Going from Ge30P16Te8 to KBiP2S6, the energy gap rises from 0.62 eV to 2.3 eV.

UFe4P12 has an energy gap of approximately 0.05 eV.

Going from BaCd2P2 to K2BaP2S6, the energy gap rises from 1.46 eV to 4.1 eV.

With an energy gap of 1.29 eV, SrCd2P2 is a semiconductor.